The band gap is 1.34 eV for Ho4O4Se3 and 5.41 eV for DyOBr.